What is the band gap of Re2Zr? It has none, as it is a metal. Take the band gap of zirconium nickel stannide (ZrNiSn) to be 0.46 eV.